## Cs(OsO3)2 (Fd-3m, polycrystal): Quadratic coefficient beta of the volume compression of cubic CsOs2O6, in dV/V0 = -alpha*P + beta*P^2 fitted up to 7 GPa with alpha = 0.00756 per GPa (positive beta means the shrinkage slows as pressure rises)
Measured results
value: 0.000198 1/GPa^2